Laboratory data

GaN (P63mc, film, wurtzite, in the basal plane, 300 K) | experimental | electronic permittivity 5.18